GaP0.2As0.8 exhibits an energy gap of about 1.65 eV. FeGa2.466Al0.534 is characterized by an energy gap of about 0.35 eV.